| Compound | $E_g$ (eV) |
|---|---|
| Ti2InN | 0 |
| TlInGe2Se6 | 2.38 |
| In4S5 | 0.9 |
| Ce2CoIn8 | 0 |
| AISe | 1.23 |
| Ba2BiInSe5 | 1.4 |
| cadmium thioindate (CdIn2S4) | 2.28 |
| Cu0.68Ag0.3InTe2 | 0.9 |
| diindium trisulfide (In2S3) | 2.0 |
| In8S2.82Te12.18 | 1.12 |